| Crystal | Band gap (eV) |
|---|---|
| ytterbium (Yb) | 0 |
| ytterbium ferrite | 2.1 |
| CdYb2S4 | 2.5 |
| YbIn5Co | 0 |